Cs3(Sb0.43Bi0.57)2Br9 has a band gap of about 2.11 eV. BaBiTe3 exhibits a band gap of about 0.26 eV. What is the band gap of LuBi? It has none, as it is a metal. It takes approximately 1.44 eV to lift an electron across the band gap of CuBiSCl2.